Sr₂SnSe₃F₂ is a semiconductor with a bandgap of around 2.24 eV. The bandgap in Si0.046Ge0.945Sn0.009 amounts to about 0.7 eV.